Measured properties

Fe3BO5 (Pbam) | lab-measured | unit cell a = 9.5 Å, b = 12.4 Å, c = 3.1 Å, 10.14 Å³ per atom
Cu3BPd3 (Fd-3m, 293 K) | lab-measured | unit cell a = 11.136 Å, 12.33 Å³ per atom
KSiH3 (Pnma) | lab-measured | unit cell a = 8.8 Å, b = 5.416 Å, c = 6.823 Å, 16.26 Å³ per atom
MgY (Pm-3m) | lab-measured | unit cell a = 3.796 Å
H6C4O (C2/c, 200 K) | lab-measured | unit cell 9.19 Å³ per atom
KBe2B3O7 (Pmn21, 293 K) | lab-measured | unit cell a = 7.639 Å, b = 17.464 Å, c = 4.376 Å, 11.23 Å³ per atom
Rb1.5Dy2Cu2.5Se5 (Pnnm, 153 K) | lab-measured | unit cell a = 16.12 Å, b = 16.292 Å, c = 4.061 Å
NdCoAsO (P4/nmm, powder, tetragonal ZrCuSiAs-type (1111), 5 K) | lab-measured | unit cell a = 3.979 Å, c = 8.298 Å
SrMg2FeH8 (P-3m1, powder) | lab-measured | unit cell a = 4.517 Å, c = 6.581 Å
Lu2BiO2 (I4/mmm, powder) | lab-measured | unit cell c = 13.06 Å
CaV2P2H8O14 (P1) | lab-measured | unit cell 9.40 Å³ per atom
HgH8C8N4Br2 (Pnma) | lab-measured | unit cell a = 11.56 Å, b = 8.307 Å, c = 12.991 Å